Band gap
- Cs₆Sn₂Se₄(PSe₅)₂: 2.09 eV
- LiNiPO₄: 5.1 eV
- LiZnP: 2.04 eV
- LaRhP: 0 eV
- BaRh₂P₂: 0 eV
- CdGeP₂: 1.8 eV